SrGeOS2 is a wide-gap material. Its forbidden gap is 3.9 eV. Ba0.6Sr0.4TiO3 is characterized by a forbidden gap of 3.1 eV. Take the forbidden gap of SrO to be about 5.8 eV. The forbidden gap of SrGa2Te4 (0.93 eV) is narrower than that of Sr3Ti2O5F4 (3.51 eV). What is the forbidden gap of SrCdGeS4? It is about 2.6 eV.